Table 2. Band gap of some solids
Material	$E_g$ (eV)
Ho₃GaS₆	3.03
Ga₅V₂	0
La₃SnGa₅O₁₄	4.6
InGaZn₉O₁₂	3.02